The forbidden gap is 1.95 eV for Li2TeS3 and 0.9 eV for In4S5.